WB₂ is a metal, with no band gap. Co₃B is a metal, with no band gap. What is the band gap of YSeBO₂? It is about 3.45 eV. For LuCo₃B₂, the band gap is zero. WB has a band gap of 0 eV. It is a metal. For SiB₃, E_g = 2.0 eV. For UB₁₂, the band gap is zero. NiB has a band gap of 0 eV. It is a metal. Ni₃B has no band gap: it is a metal. ZrB₁₂ is a metal, with no band gap.